With a band gap of approximately 2.23 eV, CuTaO3 is a semiconductor.

Ta2C is a metal, with no band gap.